Table 4. Energy gap of some solids
Material	E_g (eV)
ThC	0
Th3As4	0.43